| Compound | E_g (eV) |
|---|---|
| RuPAs | 0.8 |
| Pd₅P₂ | 0 |
| NaB₃P₂S₁₀ | 3.42 |
| Ag₃PS₄ | 2.43 |
| GaAs0.6P0.4 | 1.91 |
| LaRu₂P₂ | 0 |